Gap
- UAs2: 0 eV
- UPt2: 0 eV